NdO is a metallic conductor, and has no band gap. Nd3WO6Cl3 (Eg = 3.66 eV) is a wide-gap material. The band gap of NdPt3Si is 0 eV, as it is metallic. CsNdTa2O7 is a wide-gap material whose band gap is around 4.4 eV. NdSF's band gap is about 2.6 eV. For CsNdNb2O7, the band gap is about 3.64 eV. The valence and conduction bands of NdTe2 are separated by approximately 0.48 eV. The valence and conduction bands of NdCuTeO are separated by around 2.26 eV. OsNb3 is metallic, so its band gap is 0 eV. It takes around 0.2 eV to lift an electron across the band gap of Nb3Se12I.